Table 3. Forbidden gap of some solids
Material	Eg (eV)
Bi4Cl3IO4	2.24
plumbous iodide	2.32
cesium titanium(IV) iodide (Cs2TiI6)	1.02
Tm(IO3)3	4.1
zinc(II) iodide	4.75
rubidium iodide (RbI)	6.1